The forbidden gap of Pb3Y is 0 eV, as it is metallic.

The forbidden gap of Ba2YInTe5 is 1.36 eV.

YIr2Si2 is a metal ($E_g$ = 0 eV).

Ba2YGaTe5 has a 1.08 eV forbidden gap.

Y2PdGe3 is a metal, with no forbidden gap.

Mg2YVO6 has a forbidden gap of around 2.9 eV.

YCo3B2 is metallic, so its forbidden gap is 0 eV.

What is the forbidden gap of Ir3Si5Y2? It has none, as it is a metal.

Consider CsCdYSe3, which has a forbidden gap of about 2.54 eV.

CsHgYSe3 is a semiconductor with a forbidden gap of about 2.54 eV.